Values from experiment

## Sb (R-3m, give or take 0.1, against InSb at liquid-nitrogen temperature, by Mössbauer spectroscopy, for Sb)
Lab-measured results
isomer shift: -3.02 mm/s